| Crystal | Eg (eV) |
|---|---|
| Ba2MgMoO6 | 2.7 |
| AgGaO2 (β) | 2.18 |